AgTlSe2 is a semiconductor with a bandgap of 0.72 eV.

Ag2SeO3 is a wide-gap material with a bandgap of approximately 3.72 eV.

Consider Ag5P(S2Cl)2, which has a bandgap of 2.71 eV.

AgScO2 is a wide-gap material whose bandgap is 3.8 eV.

K2Ag2GeSe4 is a semiconductor with a bandgap of 2.0 eV.

AgBi has a bandgap of 0 eV. It is a metal.

The conduction band of Ag3AsS3 lies around 2.0 eV above its valence band.

Ag2CdSiS4 is known to have a bandgap of 2.56 eV.

Cs2BiAgBr6 has a bandgap of 2.19 eV.

Ce(AgGe)2 is metallic, so its bandgap is 0 eV.